What is the band gap of Lu0.5Dy0.5VO4? It is approximately 3.64 eV. CsDyZnS3 is a wide-gap material whose band gap is about 3.84 eV.